For Ge10Ir4Lu5, the band gap is zero. The band gap of Ag4Ge is 0 eV, as it is metallic. GeS2's band gap is approximately 3.4 eV. CdGeAs2 possesses a band gap of approximately 0.53 eV. Sr2CdGe2OS6 has a 3.13 eV band gap. Sm(FeGe)2 has no band gap: it is a metal.